With a band gap of about 3.0 eV, SiC (α) is a semiconductor. Nb3Si is metallic, so its band gap is 0 eV. Zirconium disilicide (ZrSi2) is metallic, so its band gap is 0 eV. For Er2Al3Si2, the band gap is zero.